La2NiO4
Bandgap: 4.0 eV

La2MnNiO6
Bandgap: 1.4 eV

La3Sn5
Bandgap: 0 eV

Li4P2S6
Bandgap: 3.74 eV

Li2PtO3
Bandgap: 2.3 eV

LiEuAsS3
Bandgap: 2.0 eV